{"formula": "Gd2SiO5 (P21/c)", "source": "experimental", "elastic constant C15 [GPa]": 8.4}
{"formula": "Na0.968Ca0.032Al0.968Mg0.032Si2O6 (C2/c)", "source": "experimental", "elastic constant C15 [GPa]": 5.4}